Experimental results

formula	unit cell (experimental)
Cs2HfI6 (Fm-3m)	a = 11.609 Å
BiTe0.67S0.33 (P-3m1)	a = 4.304 Å, c = 23.475 Å
In3Pd2 (P-3m1)	a = 4.537 Å, c = 5.508 Å
CsCa0.98Tm0.02Br2.4I0.6 (Pm-3m)	a = 5.762 Å
CuH16C4N6Cl4 (C2/c, 293 K)	11.14 Å³ per atom
GdNi5 (P6/mmm)	a = 4.912 Å, c = 3.965 Å
GdPdBi (F-43m)	a = 6.68 Å
Cs2TeCl6 (Fm-3m)	a = 10.445 Å, 31.65 Å³ per atom